Rhodium diselenide (E_g = 0.6 eV) is a semiconductor. The band gap in CuRhO2 amounts to 1.9 eV. For Rh3Te4, the band gap is zero. B2LaRh3 is a metal (E_g = 0 eV). La3Rh4Pb13 is a metal (E_g = 0 eV). What is the band gap of LaRh5? It has none, as it is a metal.